Band gap
- Ag2Mo2O7: 2.63 eV
- AgMg3: 0 eV
- Ag2GeS3: 1.98 eV
- Ag2CO3: 2.5 eV
- AgBiO3: 0.87 eV
- TaAgSe2O7: 3.55 eV